formula & method & unit cell \\
\hline
AlH10C2N (P21/c, 150 K) & experiment & 9.77 Å³ per atom \\
CsGeBr3 (R3m, powder) & experiment & a = 7.905 Å, c = 9.976 Å \\
AuSn4 (Ccce, 298 K) & experiment & c = 6.512 Å \\
U2Ta2O7 (Fd-3m) & experiment & a = 10.37 Å, 12.67 Å³ per atom \\
BaH5C3SO6 (P21/m, 295 K) & experiment & 11.31 Å³ per atom \\
Mn3Cu0.85Ga0.15N0.91 (Pm-3m, 295 K) & experiment & a = 3.906 Å \\
Mg(BH4)2 (P42nm, powder) & experiment & a = 5.44 Å, c = 6.15 Å \\
Cu1.15Zn1.85InS4 (F-43m, sphalerite, cation-disordered, 300 K) & experiment & a = 5.494 Å \\
Ba3InIr2O9 (C2/c, powder, monoclinic distorted hexagonal perovskite, 3.4 K) & experiment & a = 5.815 Å, b = 10.068 Å, c = 14.462 Å \\
C10H4Br2N4S4 (P21/c, 296 K) & experiment & a = 11.234 Å, b = 6.05 Å, c = 11.38 Å \\
C6H6O6NCl (P21/c, 103 K) & experiment & 10.80 Å³ per atom \\
ZrIn2 (I41/amd) & experiment & a = 4.382 Å, c = 27.236 Å \\
Ba3SnO (Pm-3m) & experiment & a = 5.448 Å, 32.34 Å³ per atom \\
CsMnP (P4/nmm, powder, 5 K) & experiment & c = 8.737 Å \\
Cu0.7Zn0.3SeO3 (Pnma, 295 K) & experiment & a = 5.925 Å, b = 7.452 Å, c = 5.214 Å \\
H7C6O3F (P212121, 150 K) & experiment & a = 6.706 Å, b = 8.156 Å, c = 10.75 Å, 8.65 Å³ per atom \\
C5H5O4N3 (P21/c, 295 K) & experiment & 9.96 Å³ per atom \\
Li0.935Na0.065MnO2 (C2/m) & experiment & a = 5.431 Å, b = 2.809 Å, c = 5.39 Å \\
BaAlGe (P-6m2) & experiment & a = 4.351 Å, c = 5.14 Å \\
B2O3 (P31, alpha (low-pressure, trigonal)) & experiment & a = 4.336 Å \\
HfGe (Pnma, polycrystal) & experiment & b = 3.905 Å \\
La3InN (Pm-3m) & experiment & a = 5.102 Å \\
H5CBrN (C2/m, 100 K) & experiment & 10.63 Å³ per atom \\
YTl(PSe3)2 (P21) & experiment & a = 6.767 Å, b = 7.544 Å, c = 10.218 Å \\
Na3Mg2P5O16 (P2/c) & experiment & 12.68 Å³ per atom \\
N2H14CoC4O6Cl2 (P21/c, 120 K) & experiment & 10.00 Å³ per atom \\
MgCl2 (R-3m) & experiment & a = 3.595 Å, c = 17.59 Å, 21.88 Å³ per atom \\
C3HCl2 (P21/c, 173 K) & experiment & 15.68 Å³ per atom \\
Zr2PbC (P63/mmc, powder) & experiment & a = 3.384 Å \\
Y11Ni4In9 (Cmmm, polycrystal) & experiment & b = 21.497 Å \\
Gd2Pt (Pnma) & experiment & a = 7.186 Å, b = 4.813 Å, c = 8.854 Å, 25.52 Å³ per atom \\
Y0.92Sc1.10Al5.98 (Pm-3m) & experiment & a = 4.164 Å \\